The valence and conduction bands of Rb₃Bi₂Br₉ are separated by 2.62 eV. Pb₇S₂Br₁₀ is characterized by a band gap of approximately 2.0 eV. DyOBr ($E_g$ = 5.41 eV) is an insulator. Bi₂O₂(OH)(NO₃) is characterized by a band gap of approximately 3.24 eV. BiPd has a band gap of 0 eV. It is a metal. The band gap of CaPd₂Bi₂ is 0 eV, as it is metallic. The valence and conduction bands of Cs3Bi2Br4.44I4.56 are separated by around 2.13 eV. The band gap of Bi₃SbO₇ is 2.71 eV. Cs3Sb1.7Bi0.3Cl9 is a semiconductor. Its band gap is 2.85 eV. La0.92Bi1.08S3 is a semiconductor whose band gap is 0.98 eV.